Experimental results

Mg0.9952Cr0.0048MoO4 (C2/m, along a) by measurement -> Vickers hardness 2.7 GPa
YbB6 (Pm-3m, load 0.49 N) by measurement -> Vickers hardness 22 GPa
Pb (Fm-3m) by measurement -> Vickers hardness 0.059 GPa
PtSn0.85Sb0.12Bi0.035 (P63/mmc, load 0.245 N) by measurement -> Vickers hardness 5.9 GPa